copper tetracyanonickelate
Gap: 2.7 eV

Zr3Al3C5
Gap: 0 eV

C22H14 (P-1)
Gap: 1.78 eV

SnC2(SN)2
Gap: 3.37 eV